Reported measurements

[lab-measured] In (I4/mmm, polycrystal): Poisson's ratio = 0.45
[lab-measured] Ni3Al (Pm-3m, ceramic, cubic L12, 300 K): Poisson's ratio = 0.305
[lab-measured] EuAgSb (P63/mmc, polycrystal): Poisson's ratio = 0.24
[lab-measured] Zr0.942Y0.058O1.971 (P42/nmc): Poisson's ratio = 0.31
[lab-measured] TiB1.97 (P6/mmm): Poisson's ratio = 0.1063
[lab-measured] Al2O3 (R-3c, polycrystal, 298 K): Poisson's ratio = 0.2363
[lab-measured] CoCu2SnS3Se (I-42m, 97% dense, 295 K): Poisson's ratio = 0.32
[lab-measured] AlN (P63mc): Poisson's ratio = 0.237